Cu3NbS3.4Se0.6
Band gap: 2.44 eV

Tm2S3
Band gap: 2.43 eV